Experimental results

formula & method & value [°C] \\
\hline
ZnNi (P4/mmm): Eutectoid temperature β = NiZn + γ in the Ni-Zn system, the lowest at which the CsCl-type β phase is stable: on cooling below it, β (54.3 at.% Zn) turns into tetragonal NiZn (52.2 at.% Zn) plus a little γ phase & experiment & 675 \\
BaTiO3 (R3m): Ferroelectric Curie temperature with 11% of Ti replaced by Sn, where the transitions from the rhombohedral ground state to cubic merge into one dielectric anomaly (Curie point 130 °C undoped) & experiment & 41 \\
BaTiO3 (R3m): Temperature at which rhombohedral ferroelectric order gives way to orthorhombic on heating, with 3% of Ti replaced by Sn (-64 °C undoped) & experiment & -14 \\
BaTiO3 (R3m): Ferroelectric Curie temperature (rhombohedral to cubic) with 15% of Ti replaced by Sn (Curie point 130 °C undoped) & experiment & 10 \\